The accepted value for the band gap of Rb1.56Ni0.78Ti7.22O16 is about 2.45 eV. Re24Ti5 has no band gap: it is a metal.